Band gap
- CsEuBr3: 2.9 eV
- BiBr: 0.22 eV
- CuSe3Br: 2.0 eV
- RbBr: 7.4 eV
- Cd2Hg2Br2S2: 2.41 eV
- MgBr2: 8.2 eV
- Cs3Bi2Br4.48Cl4.52: 2.78 eV
- BiTeBr: 0.62 eV
- Cs3Bi1.6Sb0.4Br9: 2.52 eV
- NaBr: 7.5 eV